{"formula": "InAs (F-43m)", "source": "measured", "positron lifetime [ps]": 247}
{"formula": "Pb (Fm-3m)", "source": "measured", "positron lifetime [ps]": 200}
{"formula": "SiC (P63mc)", "source": "measured", "positron lifetime [ps]": 140}
{"formula": "CdTe (F-43m)", "source": "measured", "positron lifetime [ps]": 287}
{"formula": "Mo (Im-3m)", "source": "measured", "positron lifetime [ps]": 110}